For Li₂W₂O₇, the band gap is 4.03 eV.

LiInSe₂ has a band gap of around 2.86 eV.

For Li₂ZnSnSe₄, Eg = 2.0 eV.

LiInS₂ and Li0.9Zn0.1Ge1.9Ga0.1N3 have band gaps of 3.57 and 3.72 eV, respectively.

Eg(Li₃Sb (hexagonal)) = 1.0 eV.